Experimental results

Fe2O3 (R-3c, powder): Change of the hexagonal lattice constant a of hematite per mol% of Fe replaced by Al (Al/(Al+Fe), 0 to 18 mol%), with the effect of structural OH separated out by multiple regression; negative means contraction by measurement -> value -0.00183 Å per mol% Al